Tl2TeBr6 and lanthanum oxybromide have band gaps of 2.06 and 5.35 eV, respectively.